Pb0.94Sn0.06Se0.94Te0.06 possesses a forbidden gap of about 0.16 eV. How wide is the forbidden gap in PbS0.5Se0.5? It's 0.33 eV. For KGaGeSe₄, Eg = 2.32 eV. The forbidden gap is 1.33 eV in CuBiSeCl₂, against 0.99 eV in CuInS0.4Se1.6. PdSe₂ and Ag₂SnSe₃ have forbidden gaps of 0.4 and 0.81 eV, respectively. GaSe0.32Te0.68 possesses a forbidden gap of 1.77 eV. What is the forbidden gap of HfS1.36Se0.64? It is about 1.66 eV. The conduction band of Tl₂GeSe₃ lies 1.7 eV above its valence band.